Li2MnSnSe4
Band gap: 2.03 eV

Si0.046Ge0.945Sn0.009
Band gap: 0.7 eV

HfNi2Sn
Band gap: 0 eV

NaSnP
Band gap: 0.95 eV

CuAgZnSnS4
Band gap: 1.4 eV

LuPd2Sn
Band gap: 0 eV

Cs2HgSn3Se8
Band gap: 1.96 eV

Tl2Sn2S5
Band gap: 1.17 eV

EuCu2SnSe4
Band gap: 1.55 eV

lithium orthothiostannate
Band gap: 3.54 eV